How wide is the band gap in europium(II) orthosilicate (Eu2SiO4)? It's around 2.5 eV.

Li2TiTeO6's band gap is approximately 3.67 eV.

Dy2O2Bi is a metal (E_g = 0 eV).

What is the band gap of dicalcium magnesium disilicate? It is around 7.0 eV.

Take the band gap of tellurium dioxide to be 3.8 eV.

Thallic oxide (Tl2O3) is a semiconductor with a band gap of approximately 1.4 eV.